Table 8. Bandgap of some solids
Material	E_g (eV)
Cd0.2945Hg0.7055Te	0.22
CsAgCdS2	2.42
ZnCd3O4	2.8
ZnCdSe2	2.1